Laboratory data

Researchers measured CuAs2O4 (P42/mbc, by heat capacity, on randomly oriented crystals) and found that its Curie temperature is 7.4 K. When Ni2MnGa (Fm-3m, from the magnetisation in low field, on a polycrystal) is measured, the Curie temperature is 382 K. Researchers measured MnSb (P63/mmc, on a polycrystal) and found that its Curie temperature is 587 K. Researchers measured TbZn (Pm-3m, by electrical resistivity, on a single crystal) and found that its Curie temperature is 200 K. When TmZn (Pm-3m, by magnetisation and heat capacity) is measured, the Curie temperature is 8.4 K. Researchers measured HoCoSi (Pnma, of the Ho moments, for Ho) and found that its Curie temperature is 14 K. Researchers measured GaFe3 (Fm-3m) and found that its Curie temperature is 720 K. Researchers measured MnGaPt (P63/mmc, roughly, in a slightly Mn-rich sample, by magnetometry, on a powder) and found that its Curie temperature is 236 K.